For Ni2Mo3O8, $E_g$ = 1.7 eV.

NiTa2 is a metallic conductor, and has no gap.

NiZr2 is a metal, with no gap.

CeNi5 has no gap: it is a metal.

Trinickel aluminide (Ni3Al) is metallic, so its gap is 0 eV.

The gap of CeNiGe2 is 0 eV, as it is metallic.